For Na₂ZnSnS₄, Eg = 3.1 eV.

Sodium thiophosphate's band gap is about 4.05 eV.